The accepted value for the bandgap of SrMg3SiN4 is 3.9 eV.

Mg0.27Zn0.73O possesses a bandgap of approximately 3.92 eV.

For AgMg3, the bandgap is zero.

Another example is Mg0.375Mn0.625GeN2, with a bandgap of 2.7 eV.